Laboratory data

- Si (Fd-3m, 295 K): piezoresistance coefficient π44 (off-diagonal resistivity, as a fraction of the unstressed resistivity, per unit of shear stress in the cube axes, tension being positive) of p-type silicon with about 5e17 boron atoms per cm3, at room temperature: value (experimental) 108.3 × 10⁻¹¹ per Pa